Ba2InSbSe5
Band-gap energy: 1.92 eV

Ba5Ta4O15
Band-gap energy: 3.9 eV

BaCu3GaS4
Band-gap energy: 2.2 eV

CuBaSiTe3
Band-gap energy: 1.65 eV

Cu2BaSnSeS3
Band-gap energy: 1.8 eV

ZnBaOS
Band-gap energy: 3.9 eV